For cupric selenite (CuSeO₃), the band gap is approximately 3.9 eV. Another example is KMnCuTe₂, with a band gap of 0.95 eV. YbPdCu₄ is metallic, so its band gap is 0 eV. It takes approximately 0.49 eV to lift an electron across the band gap of NaCu₅S₃. The band gap of copper magnesium tin sulfide (Cu₂MgSnS₄) is approximately 1.6 eV. RbHfCuSe₃ is a semiconductor with a band gap of about 1.2 eV. Copper antimony disulphide (CuSbS₂) (E_g = 1.5 eV) is a semiconductor. CaCuO₂ is characterized by a band gap of around 1.5 eV. The accepted value for the band gap of copper germanium selenide is about 0.78 eV. YCuTe₂'s band gap is 0.6 eV.